Consider cadmium metastannate (CdSnO3), which has a band gap of about 3.0 eV.

Pb2BO3Br exhibits a band gap of 3.33 eV.

In(PO3)3 has a band gap of about 5.6 eV.

Uranium(IV) oxide (UO2) and strontium tetraborate (SrB4O7) have band gaps of 2.1 and 10.33 eV, respectively.

Silica (SiO2) is an insulator with a band gap of about 9.0 eV.

The band gap of strontium tantalum oxynitride (SrTaO2N) is 2.1 eV.

Bi2OS2 has a 0.99 eV band gap.

For lead hafnium oxide, the band gap is approximately 3.4 eV.

The accepted value for the band gap of cadmium pyrotantalate (Cd2Ta2O7) is 3.35 eV.